Sr3B6Rh8 has a bandgap of 0 eV. It is a metal. It takes about 1.4 eV to lift an electron across the bandgap of Rh2O3 (I). LaRhO3 is known to have a bandgap of 1.6 eV. What is the bandgap of HfRh3? It has none, as it is a metal. RhSc is metallic, so its bandgap is 0 eV. UAlRh is metallic, so its bandgap is 0 eV. For EuRhIn, the bandgap is zero. GeRh is metallic, so its bandgap is 0 eV. What is the bandgap of Cr3Rh? It has none, as it is a metal. RhMo has no bandgap: it is a metal.